Q: What electronic permittivity has been measured for Al0.12Ga0.38In0.5P (F-43m, 300 K)?
A: 8.8.

Task: give the experimental result for NaBr (Fm-3m).
Answer: electronic permittivity 2.6